Cs3Bi0.8Sb1.2Br9's energy gap is 2.45 eV. With an energy gap of 0.4 eV, RhAsSb is a narrow-gap material. It takes around 0.24 eV to lift an electron across the energy gap of Bi1.5Sb0.5Te1.7Se1.3. The energy gap in Cs3Sb1.48Bi0.52Cl9 amounts to 2.83 eV. The energy gap of SrOs4Sb12 is 0 eV, as it is metallic. Ga0.6In0.4Sb has an energy gap of around 0.4 eV.